When CaNbO2N (Pnma, diffuse reflectance) is measured, the band gap is 2.2 eV.
When PbSe (Fm-3m, film, rock salt, FTIR transmission, 300 K) is measured, the band gap is 0.3 eV.